Some typical values of the bandgap are 3.91 eV for KSr₄B₃O₉, 0.5 eV for K0.8Fe1.6Se2, 5.4 eV for KSc(SeO₃)₂, 2.89 eV for Na0.3K0.7Ag2PS4, 11.61 eV for Kr and 1.9 eV for La₅Ti₂CuS₅O₇.